Values from experiment

[measured] ZnIn2Se4 (I-42m): unit cell = a = 5.71 Å, c = 11.42 Å
[measured] NaLiSO4 (P31c, 296 K): unit cell = a = 7.628 Å, c = 9.856 Å, 11.83 Å³ per atom